The bandgap is 0.36 eV for Bi1.1Sb0.9Te2S, 0.15 eV for nickel monosulfide (NiS), 1.17 eV for Tl2Sn2S5, 1.42 eV for GeS0.63Se0.37, 3.17 eV for Sr2ScO3CuS and 2.23 eV for LiCu3TiS4.